Some typical values of the forbidden gap are 2.59 eV for Ca5Mg4(VO4)6, 3.2 eV for ScV0.6P0.4O4, 0 eV for V3PN and 0.2 eV for V5O9.